The forbidden gap is 0 eV for PuRh2, 0 eV for LuRh5, 0 eV for CuRh2S4, 0 eV for LaRhSi3, 0 eV for Rh2Te and 0 eV for Rh3Y.